Eg(Pb3MgNb2O9) = 3.41 eV. MgO exhibits a band gap of around 7.8 eV. LaMg3 has no band gap: it is a metal. With a band gap of about 0.82 eV, Mg3Sb2 is a semiconductor. Another example is LaMg6Ga6S16, with a band gap of around 3.0 eV. Ca2MgSi2O7 is an insulator whose band gap is about 7.0 eV. Mg3Sb1.5Bi0.5 is known to have a band gap of about 0.28 eV. Cd3Mg is a metallic conductor, and has no band gap. Mg2Ge exhibits a band gap of about 0.54 eV. Take the band gap of Mg(ScS2)2 to be about 3.0 eV.